Measured properties

[experimental] PbSe (Fm-3m): Approximate temperature coefficient of the resonant indium impurity level in PbSe, measured from the conduction-band bottom (negative means the level falls toward the band edge on heating): value = -2.5 1e-4 eV/K
[experimental] WSe2 (P63/mmc): temperature coefficient of the band gap, dEg/dT, 77-295 K: value = -4.6 1e-4 eV/K